Table 9. Bandgap of some solids
Material	E_g (eV)
K2Cu2GeS4	2.3
CuGaS0.5Se1.5	1.87
Cu2Lu	0
CuTlTe2	0.9